E_g(Fe(IO3)3) = 2.1 eV.

The valence and conduction bands of Bi6Fe2Ti3O18 are separated by around 2.5 eV.